Band gap
- Rb₂Au₂Cd₂S₄: 2.81 eV
- AuTl₂: 0 eV
- KPAuSe₃: 1.93 eV
- AuTh₂: 0 eV
- AuMn: 0 eV
- AuGa: 0 eV
- RbPAuSe₃: 1.95 eV
- Au₅Al₂: 0 eV
- Ag₃AuSe₂: 0.9 eV
- AuAl₂: 0 eV